Reported measurements

Y3Fe5O12 (Ia-3d, 298 K) by measurement -> elastic constant C11 268 GPa
Mg2Si (Fm-3m) by measurement -> elastic constant C11 121 GPa
Fe4.94Ni7.06 (Fm-3m) by measurement -> elastic constant C11 224 GPa
Ti0.47V0.53 (Im-3m, 298 K) by measurement -> elastic constant C11 168 GPa
CrB2 (P6/mmm, 300 K) by measurement -> elastic constant C11 584 GPa
C (Fd-3m, diamond) by measurement -> elastic constant C11 1080 GPa
Li (Im-3m, 298 K) by measurement -> elastic constant C11 13 GPa
Ta0.36W0.64 (Im-3m, 298 K) by measurement -> elastic constant C11 424 GPa
NaF (Fm-3m, 4.2 K) by measurement -> elastic constant C11 108 GPa
Tb (P63/mmc, 295 K) by measurement -> elastic constant C11 68 GPa
HgSe (F-43m, 0 K) by measurement -> elastic constant C11 69 GPa
Al2O3 (R-3c) by measurement -> elastic constant C11 498 GPa
Te (P3121, at room temperature, on a single crystal) by measurement -> elastic constant C11 33 GPa
Fe3O4 (Fd-3m) by measurement -> elastic constant C11 260 GPa
P (Cmce, black phosphorus (orthorhombic, puckered honeycomb layers)) by measurement -> elastic constant C11 179 GPa
SnO2 (P42/mnm) by measurement -> elastic constant C11 262 GPa
FeCoNi (Fm-3m) by measurement -> elastic constant C11 214 GPa
ThO2 (Fm-3m, fluorite, 300 K) by measurement -> elastic constant C11 367 GPa
RbCl (Fm-3m) by measurement -> elastic constant C11 36 GPa
C (P63/mmc, 300 K) by measurement -> elastic constant C11 1110 GPa
Fe0.66Ni0.34 (Fm-3m) by measurement -> elastic constant C11 140 GPa